Table 1. Forbidden gap of some solids
Material	$E_g$ (eV)
BaZnBO3F	5.56
Sr0.93La0.07TiO3	3.15
YPO4	8.1
Li2PtO3	2.3
Sr5Nb4O15	4.04
SmTaO4	3.68
ThO2	5.75
GeFe2O4	2.3
InOOH	3.7
Ba3Sc0.5In1.5O5Cu2S2	2.09